| composition | value [at.% Re], lab-measured |
|---|---|
| Cr (Im-3m): Approximate Re content above which Cr's antiferromagnetic spin-density wave first becomes commensurate with the lattice (triple point of the incommensurate, commensurate and paramagnetic phases) | 0.3 |